The accepted value for the bandgap of BaGe2 is 1.0 eV. For La3Pd4Ge4, the bandgap is zero. What is the bandgap of GeO2 (rutile)? It is approximately 4.68 eV. Yb3In3Ge2Au has no bandgap: it is a metal. Going from AgLa3GeS7 to CuLa3GeS7, the bandgap rises from 2.5 eV to 2.57 eV.